| Material | Forbidden gap (eV) |
|---|---|
| V0.3333TiS2 | 0 |
| Ba2Cd2Cu2S5 | 2.21 |
| NiPS3 | 1.6 |
| NiS2 | 0.27 |
| ZrSnS3 | 1.16 |
| CdSc2S4 | 2.3 |
| Ir6In32S21 | 1.48 |
| Gd2InSbO7 | 2.9 |
| NiMnSb | 0 |
| GaAs0.5Sb0.5 | 0.81 |